Cs2MgSn3Se8 has a bandgap of 1.92 eV.

Eg(MgSrSnSe4) = 1.8 eV.

Cd3Mg has no bandgap: it is a metal.

MgCu2O3 is a semiconductor. Its bandgap is 1.0 eV.

Magnesium telluride possesses a bandgap of around 3.5 eV.

Magnesium selenide is a wide-gap material with a bandgap of around 4.05 eV.

Ba2MgMoO6 is a semiconductor with a bandgap of around 2.7 eV.

For lutetium dodecaboride (LuB12), the bandgap is zero.

It takes approximately 3.08 eV to lift an electron across the bandgap of AgLu(MoO4)2.

Lutetium orthophosphate (LuPO4) has a 8.27 eV bandgap.